The gap is 0 eV for PdRhO2, 2.55 eV for K2PdC2, 0 eV for V3Pd and 0 eV for BiPdTe.